The band gap of Pb0.83Sn0.17Se (0.11 eV) is narrower than that of Pb7Sb8S19 (1.4 eV).